What is the energy gap of Sc3Rh? It has none, as it is a metal. Y2Rh3Sn5 has no energy gap: it is a metal. Rh7B3 is a metallic conductor, and has no energy gap. U2SnRh2 is metallic, so its energy gap is 0 eV.